{"formula": "SiO2 (P3221, 293 K): Frequency of the strongest A1 Raman line of alpha-quartz-type Si1-xGexO2 at x = 0 (pure quartz, the reference for its softening with Ge)", "source": "measured", "value [cm-1]": 463.6}
{"formula": "ZrN (Fm-3m): Frequency of the optical band in the density-of-states-like Raman spectrum of ZrN compressed to 9.4 GPa, up from 506 cm-1 at 0.2 GPa (no pressure medium)", "source": "measured", "value [cm-1]": 521}
{"formula": "ZnTe (F-43m, 77 K): Approximate Raman frequency, at 77 K, of the Mg-Te transverse optical mode that appears above the ZnTe phonons when up to 9% of the Zn is replaced by Mg; the peak grows with Mg content", "source": "measured", "value [cm-1]": 260}
{"formula": "HfN (Fm-3m): Raman peak of the optical (nitrogen) phonon band, which follows the phonon density of states, under 10 GPa of compression without a pressure medium; up from 521 cm-1 at zero pressure", "source": "measured", "value [cm-1]": 528}
{"formula": "ZnO (P63mc): Energy of the 1s to 2p electronic transition of the shallow donor formed by hydrogen on an oxygen site (H_O) in ZnO (2p level above the 1s ground state), at trace hydrogen content", "source": "measured", "value [cm-1]": 265}
{"formula": "GeBi4Te7 (P-3m1): Frequency of the highest of three observed Raman modes under a pressure of 1.2 GPa; it moves to higher wavenumber as pressure rises", "source": "measured", "value [cm-1]": 135}
{"formula": "MgO (Fm-3m): Photon energy of the upper component of the weak near-infrared absorption doublet ascribed to trace Fe2+ in MgO (a transition within the Fe ion, far below the host's absorption edge)", "source": "measured", "value [cm-1]": 11700}
{"formula": "Ga2O3 (R-3c, film): Frequency of the lower A2u infrared TO phonon of corundum Ga2O3 with 15% of Ga replaced by Al; up from 271.5 cm-1 with no Al", "source": "measured", "value [cm-1]": 280}
{"formula": "ZnS (F-43m, 300 K): Depth of the Cr2+ level (dilute Cr on a Zn site) below the conduction band edge of ZnS, as the optical ionisation threshold at 300 K; positive means below the edge", "source": "measured", "value [cm-1]": 20700}
{"formula": "Li2O (Fm-3m, powder, 295 K): Frequency of the highest tabulated Raman band of anticotunnite (Pnma) Li2O at 50 GPa and room temperature, against 758 cm-1 for the single Raman mode of antifluorite (Fm-3m) at the same pressure", "source": "measured", "value [cm-1]": 829}
{"formula": "S (R-3, 295 K): Raman frequency of the Eg libration of rhombohedral S6 compressed to 7.9 GPa at room temperature (95 cm-1 at ambient pressure)", "source": "measured", "value [cm-1]": 156.3}
{"formula": "MoSe2 (P63/mmc, nanostructure, 4 layers): Raman wavenumber of the extra local mode assigned to Cl on Se sites, seen only after Cl implantation (1e14 Cl/cm2) in 3-5 layer MoSe2 flakes", "source": "measured", "value [cm-1]": 262}
{"formula": "MoWSe4 (P-6m2, powder): Position of the lowest of three broad Raman bands in Mo0.5W0.5SSe, i.e. with half of the Se replaced by S (x = 0.5); an approximate absolute frequency, not a shift", "source": "measured", "value [cm-1]": 265}
{"formula": "MoSe2 (P63/mmc, nanostructure, 4 layers, 4 K): Shift of the A1g Raman mode at 4 K, Cl-doped minus undoped (negative = softer), in 3-5 layer MoSe2 implanted with 1e13 Cl/cm2 and annealed; attributed to coupling with the donated electrons", "source": "measured", "value [cm-1]": -0.13}
{"formula": "Bi2Se3 (R-3m, nanostructure, 5 layers): Frequency of the lowest interlayer shear mode (layers sliding in plane) in a Bi2Se3 sheet 5 quintuple layers thick; it rises as the sheet gets thinner and is absent in the bulk", "source": "measured", "value [cm-1]": 5.8}
{"formula": "S (R-3, 295 K): Raman frequency of the A1g libration of rhombohedral S6 compressed to 7.9 GPa at room temperature (120 cm-1 at ambient pressure)", "source": "measured", "value [cm-1]": 171.4}
{"formula": "La4Ti3O12 (R-3, powder, 20 K): Energy of the Mn4+ 4T1g level above its 4A2g ground state (excitation band peak), tentatively assigned to Mn on the nearly regular, centrosymmetric Ti(1) site of La4Ti3O12, with 0.067% of Ti replaced by Mn, at 20 K", "source": "measured", "value [cm-1]": 24358}
{"formula": "GaAs (P63mc, nanostructure): E1(LO) phonon frequency of a wurtzite GaAs nanowire at the largest uniaxial compression along c (compressive end of a c-axis strain range quoted as ±2%, basal plane expanding; not biaxial in-plane strain), up from 289.2 cm-1 unstrained. Room temperature", "source": "measured", "value [cm-1]": 292.2}
{"formula": "Sb2Te3 (R-3m, powder): Frequency of the A1g(1) Raman mode with 80% of the Sb replaced by Bi (Bi1.6Sb0.4Te3), down from a literature value of 70.6 cm-1 in pure Sb2Te3", "source": "measured", "value [cm-1]": 63.3}
{"formula": "SiO2 (P3221, 293 K): Frequency of the highest mixed Si-O-Ge Raman line, absent from both pure oxides, in alpha-quartz-type Si1-xGexO2 with 98.2% of Si replaced by Ge (x = 0.982)", "source": "measured", "value [cm-1]": 1022.6}
{"formula": "CdGeAs2 (I-42d, polycrystal, 295 K): Raman frequency of the A1 mode in unsubstituted CdGeAs2 (Zn fraction x = 0 on the Cd site); the same study finds it higher, at 197 cm-1, in ZnGeAs2 (x = 1)", "source": "measured", "value [cm-1]": 191}
{"formula": "HfN (Fm-3m): Position of the upper (longitudinal) zone-boundary acoustic Raman band at 0 GPa: the reference for a series that rises to 187 cm-1 at 32 GPa", "source": "measured", "value [cm-1]": 169}
{"formula": "ZnCu2GeSe4 (I-42m, film): Raman frequency of the sulfide-like A mode in Cu2ZnGeSe4 with 29-31% of the Se replaced by S (slightly below its place in pure Cu2ZnGeS4, and barely visible at 12-17% S)", "source": "measured", "value [cm-1]": 357}
{"formula": "HfN (Fm-3m): Position of the upper (longitudinal) zone-boundary acoustic Raman band under 10 GPa of pressure; up from 169 cm-1 at 0 GPa", "source": "measured", "value [cm-1]": 171}